Table 1. Band gap of some solids
Material	Eg (eV)
barium orthoplumbate (Ba2PbO4)	1.7
silver metagermanate (Ag2GeO3)	1.8